Laboratory data

As measured, FeMn0.7Co1.0O4 (Fd-3m) is found to have a unit cell of a = 8.41 Å.